Experiment gives C10H5ClO3 (P-1, 100 K) a unit cell of 10.99 Å³ per atom.